Pb3P2S8 exhibits a gap of 2.4 eV. Sr1.3Pb0.7GeSe4's gap is 1.65 eV. PbTe is characterized by a gap of approximately 0.31 eV. PbTe0.5Se0.35S0.15 is a narrow-gap material with a gap of 0.33 eV.